| Material | Band gap (eV) |
|---|---|
| K2ZnSe2 | 3.4 |
| AgPbBiSe3 | 0.48 |